Another example is BC2N, with a band gap of 2.0 eV. CeB2Rh2C is a metallic conductor, and has no band gap. The band gap of Rb2PdC2 is about 2.77 eV. What is the band gap of YCoC? It has none, as it is a metal. The band gap of PrNi2B2C is 0 eV, as it is metallic. The band gap of NbC0.5 is 0 eV, as it is metallic. What is the band gap of KC6? It has none, as it is a metal. Y2C3 has no band gap: it is a metal. CF0.5 is known to have a band gap of approximately 2.2 eV. Y2C is a metal (Eg = 0 eV).